silicon nitride (Si₃N₄)
Band gap: 5.05 eV

Cu(NCS)₂
Band gap: 1.3 eV

Ba₃NaN
Band gap: 0 eV

Zn0.07Ga0.93N0.93O0.07
Band gap: 2.89 eV

LaTaO₂N
Band gap: 1.9 eV

zinc cyanamide (ZnCN₂)
Band gap: 4.32 eV